Copper nickel tin selenide's band gap is 1.1 eV. BaY2NiO5 is a semiconductor whose band gap is 2.3 eV. U3Bi4Ni3 possesses a band gap of 0.1 eV. NiAg2O2 is a metal (Eg = 0 eV). Eg(NiMoO4 (C2/m)) = 2.2 eV. Trinickel boride (Ni3B) has a band gap of 0 eV. It is a metal.